GdCo9Si4
Gap: 0 eV

Gd2S3
Gap: 2.55 eV

GdScS3
Gap: 2.1 eV

GdTe
Gap: 0 eV

Gd2InSbO7
Gap: 2.9 eV

Gd4O4Se3
Gap: 1.46 eV